CeCu3Al2 is metallic, so its band gap is 0 eV. NdCuO2 has a band gap of 3.14 eV. How wide is the band gap in LiCu3TiTe4? It's around 1.34 eV. Cu2S (chalcocite) is known to have a band gap of approximately 1.2 eV.